Si4P4Ru
Band gap: 1.9 eV

Sr(RuO3)2
Band gap: 0.4 eV

LaRu2As2
Band gap: 0 eV

LaRu4Sb12
Band gap: 0 eV

URuAl
Band gap: 0 eV

RuGe
Band gap: 0.15 eV

Y3Ru4Ge13
Band gap: 0 eV

Ru2Zr
Band gap: 0 eV

Sn7Ru3
Band gap: 0 eV

Al2Ru
Band gap: 0.3 eV